Ce2Te3 has a band gap of around 1.2 eV.

What is the band gap of CaTe? It is approximately 4.1 eV.

It takes 0.49 eV to lift an electron across the band gap of PbTb2Te4.

MgTe exhibits a band gap of 3.5 eV.

How wide is the band gap in NdTe2? It's 0.48 eV.

Consider Tl2SnTe5, which has a band gap of 0.25 eV.